The band gap of lithium indate is 4.0 eV. Li₂MnSnSe₄ possesses a band gap of 2.03 eV. LiMo₆S₈ is a metal, with no band gap. How wide is the band gap in lithium strontium hexafluoroaluminate (LiSrAlF₆)? It's approximately 10.4 eV.